Reported measurements

composition	Debye temperature (measured) [K]
Mo5P1.1B1.9 (I4/mcm, tetragonal Cr5B3 type, calorimetric)	492
SrPd2As2 (I4/mmm, ThCr2Si2-type, collapsed tetragonal, calorimetric)	298